Table 3. Energy gap of some solids
Material	E_g (eV)
Cu₂MnSnSe₄	0.88
Ni₃Sn₄	0
Cu₃NaSn₂O₆	2.2
SnCl₂	3.9
Cs₂HgSn₃S₈	2.72
C₁₆H₂₂Cl₆F₂N₂Sn	4.24
CsSnCl2.7Br0.3	2.71
ZnSnAs₂	0.7
BaZr0.8Sn0.2O3	4.5
Ba₄Ga₄SnSe₁₂	2.16